Laboratory data

Researchers measured MoS2 (P63/mmc, monolayer) and found that its work function is 4.35 eV.
Researchers measured Re (P63/mmc, (0001) face) and found that its work function is 5.15 eV.
When Au (Fm-3m, surface, fcc) is measured, the work function is 5.26 eV.
Researchers measured MoO3 (Pnma, monolayer, alpha-MoO3 monolayer, 300 K) and found that its work function is 6.3 eV.
When ZnTe (F-43m, film) is measured, the work function is 5.11 eV.
When Cu (Fm-3m, surface, (111) face, fcc) is measured, the work function is 4.9 eV.
Researchers measured FeTe (P4/nmm, film, 10 layers, (001) face) and found that its work function is 4.43 eV.
When P (Cmce, (010) face) is measured, the work function is 3.9 eV.
Researchers measured Bi (R-3m, film) and found that its work function is 4.34 eV.
Researchers measured Ag (Fm-3m, (100) face) and found that its work function is 4.42 eV.
Researchers measured Yb (Fm-3m) and found that its work function is 2.6 eV.
Researchers measured CuBi(PSe3)2 (P-31c, nanostructure) and found that its work function is 5.26 eV.